The valence and conduction bands of BaBiClO2 are separated by 3.71 eV.

The bandgap in BaZr0.96Fe0.04O3 amounts to around 3.4 eV.

BaMgF4 possesses a bandgap of 9.5 eV.

The valence and conduction bands of BaLa2Ti3O10 are separated by 3.33 eV.

For Ba2InO3F, E_g = 4.28 eV.

E_g(Ba4Ge3S9Cl2) = 2.91 eV.